The band gap is 0.22 eV for Hf3Co(CuS4)2, 2.5 eV for CdDy2S4, 1.94 eV for SrNdCuS3, 0 eV for TaPbS2, 2.23 eV for LiCu3TiS4, 2.1 eV for ZnSc2S4, 1.36 eV for GeS0.46Se0.54, 1.09 eV for EuZrS3, 0 eV for Pd3Ag2S and 2.56 eV for Hg3S2Cl2.